BaHgSnS4
Gap: 2.77 eV

elemental barium (Ba)
Gap: 0 eV